| Material | Eg (eV) |
|---|---|
| Nb3Cl8 | 1.12 |
| CuNb3O8 | 1.3 |
| CuNb2O6 | 1.9 |
| Nb0.875Ti0.125 | 0 |
| La3Ga5.5Nb0.5O14 | 3.95 |
| NbReSi | 0 |
| Sr2Nb2O7 | 3.9 |
| Nb5SiB2 | 0 |
| NbBr5 | 2.0 |
| DyNbO4 | 4.93 |